Take the bandgap of Ba3SiO to be 0.62 eV. The conduction band of Li2CdSiS4 lies 3.76 eV above its valence band.